For SbO2, $E_g$ = 3.26 eV. Ga0.75In0.25Sb is characterized by an energy gap of 0.5 eV. Consider Cs3Sb2I9, which has an energy gap of about 2.04 eV. Take the energy gap of Ba2AlSbS5 to be approximately 2.57 eV.